Cs₂PtCl₆
Bandgap: 2.16 eV

CsZnErTe₃
Bandgap: 2.12 eV